Lithium iodide (LiI) is an insulator. Its gap is 6.1 eV.

Lithium tungstate (Li2WO4) is known to have a gap of 4.1 eV.

GaLa3 is a metal ($E_g$ = 0 eV).

For La7Ni3, the gap is zero.

Lanthanum orthotellurate (La2TeO6) is known to have a gap of approximately 4.3 eV.

Lanthanum monoselenide (LaSe) has no gap: it is a metal.